| Compound | Forbidden gap (eV) |
|---|---|
| Ca3Ge13Rh4 | 0 |
| Ba2CaWO6 | 3.6 |